BaTiO3 (P4mm, powder, along c, 290 K): Linear compressibility of tetragonal BaTiO3 along the polar c axis, -(1/c)dc/dP, median over the tetragonal range (0 to about 2.6 GPa) at 290 K; positive means the axis shortens under hydrostatic pressure (the source's unique principal axis X1) by measurement -> value 3.95 1/TPa